Values from experiment

SiC (P63mc, 4-layer polytype, 298 K): Transverse piezoresistance coefficient pi12 of p-type 4H-SiC at 298 K: fractional change of resistance per unit uniaxial (not biaxial) stress perpendicular to c, with current in the basal plane at right angles to the stress; negative means resistance falls under tension (mobility and hole density not separated) | measured | value -5.12 1e-11 1/Pa